| formula | unit cell, experimental |
|---|---|
| Ho2MnNiO6 (P21/c) | a = 5.218 Å, b = 5.543 Å |
| Ga3Rh (P42/mnm, powder) | a = 6.481 Å, c = 6.527 Å |